Eg(YH3) = 2.45 eV. Take the forbidden gap of C16H24Cl4CuN2 to be 2.53 eV.